Another example is CASN, with a bandgap of 4.91 eV. PuAl2 has a bandgap of 0 eV. It is a metal. Silver aluminium selenide (AgAlSe2) has a bandgap of approximately 2.55 eV. What is the bandgap of cuprous aluminum tetrabromide? It is 4.39 eV. Barium thioaluminate has a bandgap of around 4.1 eV. Al0.25Ga0.25In0.5P possesses a bandgap of about 2.25 eV. Triniobium aluminide has a bandgap of 0 eV. It is a metal. Mg3Al2Si3O12 is an insulator. Its bandgap is approximately 8.7 eV. AgAl0.2Ga0.8O2 is a semiconductor with a bandgap of approximately 2.31 eV. Au2Al is metallic, so its bandgap is 0 eV.